Band gap
- Cs2FeP2Se6: 2.02 eV
- CsSnBrCl2: 2.42 eV
- Cs2AgTlBr6: 0.95 eV
- SrCsFe4As4: 0 eV
- CsI: 6.2 eV
- CsZnErSe3: 2.63 eV